Band-gap energy
- Sr2CeIrO6: 0.3 eV
- Sr2ScO3CuS: 3.17 eV
- Sr2CrNbO6: 2.36 eV
- Sr2GeSe4: 2.0 eV